For MoVC, the band gap is zero.

Ti0.625Mo0.375 is a metal (Eg = 0 eV).

MoAl2 is metallic, so its band gap is 0 eV.

SiMo3 is a metal (Eg = 0 eV).

For Bi4MoWO12, Eg = 2.59 eV.

Tc3Mo has no band gap: it is a metal.